Values from experiment

composition	value (lab-measured) [T]
MnCo2Si (Fm-3m, 77 K): Magnetic hyperfine field at the nucleus of a dilute 119Sn impurity on the Si site of ferromagnetic Co2MnSi at 77 K (negative means opposite to the magnetisation; uncertainty 0.04 T). It probes the spin polarisation at Sn and is not a moment	-1.43
FeB (Pnma): Approximate average 57Fe hyperfine field on the magnetic fraction of Fe sites in ferromagnetic Fe1-xNixB, the same for x = 0.3, 0.4 and 0.5 (the other Fe sites carry no static moment)	8
CrCl3 (P3212, film, 2 layers): In-plane field (approximate, low temperature) that turns a two-layer CrCl3 sheet from antiferromagnetic to fully aligned; this spin-flip field rises with the number of layers	1.1
Co (P63/mmc, film, 295 K): Room-temperature saturation magnetization (mu0*Ms) per unit Co volume, induced Pd moment included, of a close-packed Co/Pd multilayer with 4 Å Co and 4.5 Å Pd per period (about 2 planes of each); pure Co has 1.76 T	2.36
Co (P63/mmc, film, 295 K): Room-temperature saturation magnetization (mu0*Ms) per unit Co volume, induced Pd moment included, of a close-packed Co/Pd multilayer with 4 Å Co (about 2 planes) and 18 Å Pd (about 8 planes) per period; pure Co has 1.76 T	2.7
MnAu2 (I4/mmm, 2 K): Magnetic field that turns the spin spiral into a ferromagnet at 2 K under 9.4 kbar of hydrostatic compression, down from 1.8 T at ambient pressure	1.2